For Al0.2Ga1.8O3, the bandgap is 4.79 eV.

What is the bandgap of lutetium aluminum garnet? It is about 7.0 eV.

What is the bandgap of zirconium dialuminide? It has none, as it is a metal.

Cobalt aluminide (CoAl) has a bandgap of 0 eV. It is a metal.